Table 2. Forbidden gap of some solids
Material	E_g (eV)
Mn2Au	0
AgMnO2	1.43